cadmium selenide (CdSe)
Band gap: 1.74 eV

K2Mg0.5Zn2.5Se4
Band gap: 3.06 eV

Cu₃SbSe₃
Band gap: 0.95 eV

Sr₃Ge₂O₄Se₃
Band gap: 2.96 eV